Some typical values of the band-gap energy are 2.49 eV for K3Cu3Th2S7, 0 eV for U3Cu3Sn4, 3.14 eV for NdCuO2, 1.24 eV for TaCuS3, 1.62 eV for Cu3TbS3, 3.27 eV for Sr0.95Ti0.95Cu0.05O3, 1.95 eV for Cu1.92Zn0.98Ge0.18Si0.85Se4, 0.9 eV for CuTlTe2, 0.93 eV for Cu0.2Ag0.8InTe2 and 1.4 eV for CuTeI.